Table 5. Band gap of some solids
Material	Eg (eV)
NaSnP	0.95
NaZrCuS3	1.4
Na0.35K0.65AsSe2	2.01
Na2Ba6Si46	0
NaSb3F10	5.0
NaLiZnS2	3.41